Band gap
- SrFe4Sb12: 0 eV
- Yb(MnSb)2: 0.4 eV
- PbSb2S4: 1.13 eV
- Sb2Os: 0.2 eV
- NaSbO3: 3.6 eV
- CeSb2: 0 eV
- InAs0.4Sb0.6: 0.1 eV
- Al0.4Ga0.6Sb: 1.16 eV
- SbTaO4: 3.7 eV
- ZnSb2O6: 3.38 eV